Table 5. Energy gap of some solids
Material	E_g (eV)
Ba2BiInSe5	1.4
Mg3Sb1.5Bi0.5	0.28
KBi3S5	1.26
Bi2Pt	0